Some typical values of the energy gap are 2.5 eV for germanium diselenide (GeSe2), 1.1 eV for zirconium triselenide, 0.97 eV for Ag8SiSe6, 1.71 eV for SnS1.25Se0.75, 1.92 eV for Ba2As2S4.8Se0.2 and 1.87 eV for NaAsSe2.